| Material | Bandgap (eV) |
|---|---|
| BaSF | 2.7 |
| gallium trifluoride | 9.8 |
| indium(III) fluoride (InF3) | 8.2 |
| lithium yttrium tetrafluoride (LiYF4) | 10.3 |
| KSF | 9.6 |
| Sn3PO4F3 | 4.31 |